Measured properties

BaFe2As2 (I4/mmm, tetragonal ThCr2Si2-type, paramagnetic, 140 K) | measured | highest zone-centre phonon 268 cm⁻¹
TaS2 (P63/mmc, 2H) | measured | highest zone-centre phonon 400 cm⁻¹
CuNi(CN)4 (Cmcm, powder, 295 K) | measured | highest zone-centre phonon 2209 cm⁻¹
MgSO4 (Pnma, powder) | measured | highest zone-centre phonon 1256 cm⁻¹
LiFeAs (P4/nmm, tetragonal 111-type, 300 K) | measured | highest zone-centre phonon 328 cm⁻¹
BaGd2NiO5 (Immm, 300 K) | measured | highest zone-centre phonon 739 cm⁻¹
Tl3SbS3 (R3m, powder, 77 K) | measured | highest zone-centre phonon 326 cm⁻¹
NiS2 (Pa-3) | measured | highest zone-centre phonon 490 cm⁻¹
RuO2 (P42/mnm, powder, rutile, 300 K) | measured | highest zone-centre phonon 716 cm⁻¹
C10H10Ru (Pnma) | measured | highest zone-centre phonon 3111 cm⁻¹
CuMnO2 (C2/m, powder) | measured | highest zone-centre phonon 688.7 cm⁻¹
InAs (F-43m, zincblende, 300 K) | measured | highest zone-centre phonon 217.4 cm⁻¹
Co3O4 (Fd-3m, powder, spinel) | measured | highest zone-centre phonon 697 cm⁻¹
Na3SbSe3 (P213, powder) | measured | highest zone-centre phonon 214 cm⁻¹
MnTe (F-43m, 17 K) | measured | highest zone-centre phonon 190 cm⁻¹
LiPtF6 (R-3, powder, 295 K) | measured | highest zone-centre phonon 652 cm⁻¹
Cu3SbS4 (I-42m, nanostructure) | measured | highest zone-centre phonon 340 cm⁻¹
Ga4Se3S (P63/mmc, 295 K) | measured | highest zone-centre phonon 324.9 cm⁻¹
NiFe2O4 (Fd-3m, film, inverse spinel with short-range B-site order, 300 K) | measured | highest zone-centre phonon 710 cm⁻¹
LaB6 (Pm-3m, powder) | measured | highest zone-centre phonon 1234 cm⁻¹
K2Si4O9 (P-1, powder) | measured | highest zone-centre phonon 1154 cm⁻¹
K2PtBr4 (P4/mmm, powder) | measured | highest zone-centre phonon 232 cm⁻¹
KAg(CN)2 (P-31c, 295 K) | measured | highest zone-centre phonon 2159 cm⁻¹
Si0.948Al0.064O2H0.018 (P42/mnm) | measured | highest zone-centre phonon 957.2 cm⁻¹